PrSi2 is metallic, so its band gap is 0 eV. PrZnAsO has a 1.9 eV band gap. PrAu2Si2 is a metal (Eg = 0 eV). The band gap of PrFeO3 (1.99 eV) is narrower than that of Lu0.5Pr0.5VO4 (3.21 eV). Po has a band gap of 0 eV. It is a metal.